Values from experiment

By experiment, one obtains for C9H9O2 (P-1, 190 K) a unit cell of 9.37 Å³ per atom.

Measurements on Rb3NiF7 (P4/mbm) yield a unit cell of a = 7.978 Å, c = 5.857 Å, 16.95 Å³ per atom.

By experiment, one obtains for BaZnBi2 (I4/mmm) a unit cell of a = 4.86 Å, c = 21.99 Å.

By experiment, one obtains for Ba2ScReO6 (Fm-3m, powder, 300 K) a unit cell of a = 8.162 Å.

Measurements on FePt (Fm-3m) yield a unit cell of a = 3.84 Å.

Measurements on NdNi4B (Imma) yield a unit cell of a = 5.057 Å, b = 6.98 Å, c = 26.271 Å, 12.88 Å³ per atom.

By experiment, one obtains for MnPt5P (P4/mmm, layered tetragonal, 296 K) a unit cell of a = 3.891 Å, c = 6.921 Å.

By experiment, one obtains for MgBHO3 (P21/c) a unit cell of 8.50 Å³ per atom.

By experiment, one obtains for Cr5NiS8 (C2/m) a unit cell of b = 3.414 Å.

Measurements on BaLiF3 (Pm-3m, powder, cubic inverse perovskite) yield a unit cell of a = 3.992 Å.

Measurements on MgTi0.99Sn0.01O3 (R-3) yield a unit cell of a = 5.06 Å, c = 13.9 Å.

Measurements on YRh4Ge2 (Pnma) yield a unit cell of a = 11.364 Å, b = 4.183 Å, c = 9.101 Å.

By experiment, one obtains for TiN (Fm-3m, powder, 298 K) a unit cell of a = 4.246 Å.

By experiment, one obtains for LaPtGe (I41md, powder, tetragonal LaPtSi-type, ordered ternary variant of alpha-ThSi2, 300 K) a unit cell of a = 4.266 Å, c = 14.965 Å.

Measurements on Ce3B2N4 (Immm, powder) yield a unit cell of a = 3.565 Å, b = 6.316 Å, c = 10.713 Å.

Measurements on BaAl2Ge2 (I4/mmm) yield a unit cell of a = 4.185 Å, c = 13.453 Å, 23.56 Å³ per atom.